| Crystal | Band gap (eV) |
|---|---|
| LuFe2O4 | 0.5 |
| lutetium dodecaboride (LuB12) | 0 |
| LuB2C2 | 0 |
| LiLu(MoO4)2 | 3.58 |
| LuRuB2 | 0 |
| Lu0.5Sc0.5FeO3 | 1.75 |
| Lu2SO2 | 4.48 |
| lithium lutetium fluoride | 11.0 |
| Os2Lu | 0 |
| LuPd2Sn | 0 |